Laboratory data

- BiSBr (Pnma, film): highest zone-centre phonon (experimental) 288 cm⁻¹
- LiBr0.2Cl0.8 (Fm-3m, film, 295 K): highest zone-centre phonon (experimental) 189 cm⁻¹
- Fe0.92O (Fm-3m, 295 K): highest zone-centre phonon (experimental) 322 cm⁻¹
- SiNi (Pnma, film): highest zone-centre phonon (experimental) 398 cm⁻¹
- ZrGeTe4 (Cmc21): highest zone-centre phonon (experimental) 241 cm⁻¹
- Ti0.95Hf0.05O2 (I41/amd, nanostructure): highest zone-centre phonon (experimental) 636 cm⁻¹
- CrAg(PS3)2 (P2/c): highest zone-centre phonon (experimental) 657 cm⁻¹
- HgS (P3121): highest zone-centre phonon (experimental) 342 cm⁻¹